Ba8Si46
Band-gap energy: 0 eV

Ba3In2O5Cu2S0.5Se1.5
Band-gap energy: 1.44 eV

BaHf0.176Zr0.824S3
Band-gap energy: 1.88 eV

BaHfN2
Band-gap energy: 2.17 eV